Consider YBa2Cu3O6, which has a band gap of 1.7 eV.

The band gap of Cu2MgSnS4 is around 1.6 eV.

It takes 1.3 eV to lift an electron across the band gap of Cu(NCS)2.

CuTe2Br is a semiconductor with a band gap of 1.2 eV.

With a band gap of 1.65 eV, CuBaSiTe3 is a semiconductor.

Cu3LuS3 (E_g = 1.5 eV) is a semiconductor.